It takes 1.4 eV to lift an electron across the band gap of CsCu5Se3. Another example is CsInSe2, with a band gap of 2.81 eV. What is the band gap of Cu1.96Zn0.99Ge0.28Si0.74Se4? It is 1.86 eV. For thallium monoselenide (TlSe), Eg = 0.74 eV. The conduction band of Mg(ScSe2)2 lies 2.3 eV above its valence band. The valence and conduction bands of GaSe0.7Te0.3 are separated by 1.79 eV. The band gap of SrCdSnSe4 (1.54 eV) is narrower than that of SnS1.4Se0.6 (1.65 eV). For rhodium diselenide (RhSe2), Eg = 0.6 eV. Pb0.97Sn0.03Se has a band gap of about 0.24 eV.